Reported measurements

By experiment, one obtains for SiO2 (P3221, 303 K) an elastic constant C14 of -18.02 GPa.